Laboratory data

composition & method & unit cell \\
\hline
Zn4B6SO12 (I-43m, 300 K) & experiment & a = 7.639 Å, 9.69 Å³ per atom \\
C11H24Cl6Ga2Te2 (P-1, 100 K) & experiment & a = 6.435 Å, b = 13.119 Å, c = 14.261 Å \\
C2H3 (P-1, 190 K) & experiment & 8.26 Å³ per atom \\
Cd2P2H10CCl2O11 (P-1, 120 K) & experiment & 11.21 Å³ per atom \\
NaPrTe2 (Fd-3m) & experiment & a = 12.855 Å, 33.19 Å³ per atom \\
Hg7Cl2O3 (Pbcm) & experiment & a = 6.46 Å, b = 11.777 Å, c = 13.891 Å, 22.02 Å³ per atom \\
Fe5Cu2P6O24 (P-1) & experiment & 10.98 Å³ per atom \\
Re0.333W0.667O3 (P4/nmm, film) & experiment & a = 5.302 Å, c = 3.748 Å \\
Mn0.2Ni0.8ZrF6 (Fm-3m, 300 K) & experiment & a = 7.995 Å \\
La0.95Sr0.05GaO3 (Pnma, 90% dense) & experiment & b = 7.767 Å \\
CrReO4 (C2/m, powder) & experiment & a = 9.339 Å, b = 5.687 Å, c = 4.624 Å \\
Li2MnO3 (C2/m, powder) & experiment & a = 4.938 Å, b = 8.542 Å, c = 5.032 Å \\